Values from experiment

Si (Fd-3m) | lab-measured | Vickers hardness 12 GPa
YbMg2Sb2 (P-3m1, polycrystal, 95% dense, load 1.961 N) | lab-measured | Vickers hardness 3.5 GPa
PtSb0.57Bi1.35 (Pa-3, load 0.245 N) | lab-measured | Vickers hardness 5.1 GPa
AgCuS (Cmc21, load 0.98 N) | lab-measured | Vickers hardness 0.29 GPa
Ti2Co (Fd-3m, load 9.8 N) | lab-measured | Vickers hardness 6.7 GPa
UO2 (Fm-3m, polycrystal, 97.78% dense, load 9.807 N, 295 K) | lab-measured | Vickers hardness 7.2 GPa
HgPd (P4/mmm, load 0.98 N) | lab-measured | Vickers hardness 1.2 GPa
V (Im-3m) | lab-measured | Vickers hardness 0.62 GPa
AlFeMnB2 (Cmmm, load 1.96 N) | lab-measured | Vickers hardness 11 GPa
TiN (Fm-3m, load 3 N) | lab-measured | Vickers hardness 17 GPa
ZrC (Fm-3m) | lab-measured | Vickers hardness 26 GPa
ThB6 (Pm-3m, load 0.19 N) | lab-measured | Vickers hardness 17 GPa
Nb0.928Rh0.072 (Im-3m, load 9.81 N, 300 K) | lab-measured | Vickers hardness 2.5 GPa
PrMn2Si2 (I4/mmm, (001) face, load 0.49 N) | lab-measured | Vickers hardness 6.5 GPa
TlSbS2 (P-1, load 0.245 N) | lab-measured | Vickers hardness 0.35 GPa
Ti2Mo3 (Im-3m, load 98 N) | lab-measured | Vickers hardness 4.1 GPa